Table 7. Bandgap of some solids
Material	Eg (eV)
Sr₄Sc₂O₆Ni₂P₂	0
Cs₄GeP₄S₁₂	3.1
FePSe₃	1.3
Ag1.5Cu1.5PS4	2.37